Measured properties

- Co0.5Zn0.5O (Fm-3m): unit cell (experimental) a = 4.275 Å
- LiBiF6 (R-3, powder): unit cell (experimental) a = 5.18 Å
- ZrFe0.5Co1.5 (Fd-3m): unit cell (experimental) a = 6.987 Å
- H8S5N2 (P21/c): unit cell (experimental) 13.35 Å³ per atom
- BaCo2P2O8 (P21/c, 298 K): unit cell (experimental) 14.37 Å³ per atom
- H7C2IN (P21/c, 293 K): unit cell (experimental) 11.74 Å³ per atom
- Li4SrN2 (I41/amd, tetragonal Li4SrN2 type): unit cell (experimental) a = 3.822 Å, c = 27.042 Å
- HoMn6Sn6 (P6/mmm): unit cell (experimental) a = 5.528 Å, c = 9.018 Å